CsPbBrCl2 is known to have a forbidden gap of 2.88 eV.

For AgBr, the forbidden gap is around 2.6 eV.

Cs4PbBr6 is a wide-gap material with a forbidden gap of 3.9 eV.

How wide is the forbidden gap in Rb2ZrCl4Br2? It's about 3.78 eV.

The conduction band of AgPbBiSe3 lies around 0.48 eV above its valence band.

For BiS2, Eg = 1.1 eV.

For BiTeCl, the forbidden gap is about 0.7 eV.

What is the forbidden gap of Bi3Fe? It has none, as it is a metal.

How wide is the forbidden gap in Bi2Se3? It's 0.27 eV.

Ge(BiTe2)2 is characterized by a forbidden gap of approximately 0.2 eV.